ZnHg3S2Cl4 exhibits a band gap of approximately 2.65 eV. With a band gap of around 0.17 eV, Hg0.8Cd0.2Te is a narrow-gap material. Hg4K has no band gap: it is a metal. Consider CsHgYSe3, which has a band gap of about 2.54 eV. Hg3Zr is a metal ($E_g$ = 0 eV). It takes 1.93 eV to lift an electron across the band gap of Li2HgSnSe4. What is the band gap of HgMg3? It has none, as it is a metal. HgSn has a band gap of 0 eV. It is a metal. Mercurous iodide is characterized by a band gap of approximately 2.37 eV. Cs2HgSe2 is known to have a band gap of around 2.9 eV.